Consider Cs2SnCl2.35Br3.65, which has a band gap of about 3.4 eV. CsInSe₂ is characterized by a band gap of 2.81 eV.